RbTaN2 (E_g = 2.5 eV) is a semiconductor.

What is the bandgap of BaTaO2N? It is 1.8 eV.